| Crystal | Band gap (eV) |
|---|---|
| La3Rh4Pb13 | 0 |
| LaZn | 0 |
| LaIrGe3 | 0 |
| La3LuSe6 | 1.26 |
| LaN5Si3 | 4.5 |
| La2Ti2O7 | 3.8 |
| LaPt3P | 0 |
| LaH3 | 1.87 |
| LaInPt | 0 |
| LaTaO2N | 1.9 |